Some typical values of the bandgap are 0 eV for ZrAl₃, 0 eV for Ti0.25Zr0.75, 0 eV for Zr₅Ge₃, 2.81 eV for Ti0.95Zr0.05O2, 1.89 eV for BaHf0.365Zr0.635S3 and 1.68 eV for ZrS₂.